Task: give the experimental result for Ge (Fd-3m, 300 K).
Answer: linear thermal expansion coefficient 5.75 10⁻⁶/K

Q: What linear thermal expansion coefficient has been measured for HfB2 (P6/mmm, powder, in the basal plane, 300 K)?
A: 5.2 10⁻⁶/K.

Task: give the experimental result for Sr(BO2)2 (Pbcn, powder, 293 to 1173 K).
Answer: linear thermal expansion coefficient 13.7 10⁻⁶/K

Q: What linear thermal expansion coefficient has been measured for NaH3SO5 (Cc, powder, along b, 278 to 304 K)?
A: 44 10⁻⁶/K.

Task: give the experimental result for Co0.2Ni0.8Zr2 (I4/mcm, 303 to 573 K).
Answer: linear thermal expansion coefficient 8.33 10⁻⁶/K

Q: What linear thermal expansion coefficient has been measured for Zr8CoNi3 (I4/mcm, 303 to 573 K)?
A: 14.3 10⁻⁶/K.

Task: give the experimental result for BaZrO3 (Pm-3m, powder, cubic perovskite, 295 to 1150 K).
Answer: linear thermal expansion coefficient 7.13 10⁻⁶/K

Q: What linear thermal expansion coefficient has been measured for Y2O3 (Ia-3, powder, 293 to 793 K)?
A: 7.4 10⁻⁶/K.

Task: give the experimental result for Y2Si2O7 (C2/m, powder, along c, 293.15 to 1473.15 K).
Answer: linear thermal expansion coefficient 2.23 10⁻⁶/K

Q: What linear thermal expansion coefficient has been measured for KCl (Fm-3m, 300 K)?
A: 37.1 10⁻⁶/K.

Task: give the experimental result for HfSiO4 (I41/amd, along c, 293 to 793 K).
Answer: linear thermal expansion coefficient 4.9 10⁻⁶/K

Q: What linear thermal expansion coefficient has been measured for Mg3(PO4)2 (P21/c, powder, farringtonite, Mg3(PO4)2-I, along b, 298 to 1184 K)?
A: 19.5 10⁻⁶/K.

Task: give the experimental result for Mo0.9903W0.0097 (Im-3m, 298 to 373 K).
Answer: linear thermal expansion coefficient 5.2 10⁻⁶/K

Task: give the experimental result for AlBMo (Cmcm, polycrystal, 298 to 1573 K).
Answer: linear thermal expansion coefficient 9.5 10⁻⁶/K

Task: give the experimental result for Zr2SeC (P63/mmc, polycrystal, along c, 295 to 873 K).
Answer: linear thermal expansion coefficient 8.94 10⁻⁶/K

Q: What linear thermal expansion coefficient has been measured for InI (Cmcm, along a, 295 K)?
A: 17 10⁻⁶/K.

Q: What linear thermal expansion coefficient has been measured for Na3NpO4 (Fmmm, powder, along a, 298 to 973 K)?
A: 12.8 10⁻⁶/K.

Q: What linear thermal expansion coefficient has been measured for CaAl2SiO6 (C2/c, along c, 298 to 1473 K)?
A: 8.88 10⁻⁶/K.

Task: give the experimental result for Bi2WO6 (Pca21, powder, along c, 298 K).
Answer: linear thermal expansion coefficient 11.7 10⁻⁶/K

Task: give the experimental result for MgH2SO5 (C2/c, along a, 293 K).
Answer: linear thermal expansion coefficient 58.9 10⁻⁶/K

Task: give the experimental result for Ca3TaGa3Si2O14 (P321, in the basal plane, 295 to 1473 K).
Answer: linear thermal expansion coefficient 8.49 10⁻⁶/K

Task: give the experimental result for KGd(WO4)2 (C2/c, powder, along c, 298 to 773 K).
Answer: linear thermal expansion coefficient 22.8 10⁻⁶/K

Q: What linear thermal expansion coefficient has been measured for TiO2 (P42/mnm, powder, along c, 298.15 K)?
A: 9.366 10⁻⁶/K.

Task: give the experimental result for HfB2 (P6/mmm, polycrystal, in the basal plane, 298 to 1023 K).
Answer: linear thermal expansion coefficient 6.39 10⁻⁶/K

Task: give the experimental result for Dy6UO12 (R-3, powder, in the basal plane, 298 to 1973 K).
Answer: linear thermal expansion coefficient 13.28 10⁻⁶/K

Task: give the experimental result for GdVO4 (I41/amd, powder, 303 to 1173 K).
Answer: linear thermal expansion coefficient 6.06 10⁻⁶/K

Q: What linear thermal expansion coefficient has been measured for CsCl (Pm-3m, 298 to 573 K)?
A: 55.5 10⁻⁶/K.

Q: What linear thermal expansion coefficient has been measured for NaCl (Fm-3m, 298 to 573 K)?
A: 43 10⁻⁶/K.

Q: What linear thermal expansion coefficient has been measured for InI (Cmcm, along c, 298 to 498 K)?
A: 66 10⁻⁶/K.

Task: give the experimental result for ZnO (P63mc, along c, 300 K).
Answer: linear thermal expansion coefficient 2.49 10⁻⁶/K

Task: give the experimental result for Be2PN3 (Cmc21, powder, along b, 323 to 1173 K).
Answer: linear thermal expansion coefficient 6.4 10⁻⁶/K

Task: give the experimental result for Ba(BO2)2 (R-3c, powder, in the basal plane, 293 to 973 K).
Answer: linear thermal expansion coefficient 6 10⁻⁶/K